C22H22N2O2S2's energy gap is about 2.73 eV. The conduction band of RbH lies about 4.91 eV above its valence band. CsH3(SeO3)2's energy gap is 4.77 eV. The energy gap in C24H66N6O3Bi3I17 amounts to around 1.59 eV. KH2PO4 is an insulator with an energy gap of 7.0 eV. CuH3C4IN possesses an energy gap of 2.28 eV.